C₈H₂₂N₂O₂₀ is a wide-gap material with a band gap of 4.01 eV.

SiC (α) is characterized by a band gap of 3.0 eV.

Eg(C₁₆H₂₂Cl₆F₂N₂Sn) = 4.24 eV.

C₂RhU₂ is a metal, with no band gap.

The band gap of CuSCN is approximately 3.5 eV.

CaC₆ is a metal (Eg = 0 eV).

The band gap in C₃₀H₃₈N₂O₂S₂ amounts to around 2.52 eV.

Eg(Na₂H₃C₃N₃O₄) = 5.06 eV.

W₂C has no band gap: it is a metal.

V₈C₇ is a metal (Eg = 0 eV).